TiTe2 is a metal, with no bandgap. Take the bandgap of CuAlTe2 to be 2.06 eV. The bandgap of Cd0.97Be0.03Te (1.61 eV) is narrower than that of BaCuTeF (2.3 eV).